What is the band gap of palladium? It has none, as it is a metal.

Ta4Pd3Te16 has a band gap of 0 eV. It is a metal.

Pd1.5Te2 has a band gap of 0 eV. It is a metal.

Pd5P2 is metallic, so its band gap is 0 eV.

LiPd2Ge is metallic, so its band gap is 0 eV.

CaPd2P2 is a metallic conductor, and has no band gap.